Table 3. Band-gap energy of some solids
Material	$E_g$ (eV)
Cs3Bi0.8Sb1.2Br9	2.45
CsLa2Ti2NbO10	3.85
C4H19Cs19Hg7N4Se19	2.1
CsPbBr1.5Cl1.5	2.72